CaHg5 is a metallic conductor, and has no band gap. Hg3In2Te6 is a semiconductor with a band gap of 0.72 eV. Going from Cd0.2995Hg0.7005Te to HgSO4, the band gap rises from 0.23 eV to 4.13 eV. RbHgSbSe3 is known to have a band gap of around 1.75 eV. HgMg3 is a metallic conductor, and has no band gap. HgGa2S4 has a band gap of about 2.84 eV. Hg3NbF6 is metallic, so its band gap is 0 eV. Hg3K is a metal, with no band gap. Another example is HgIBr, with a band gap of 2.7 eV.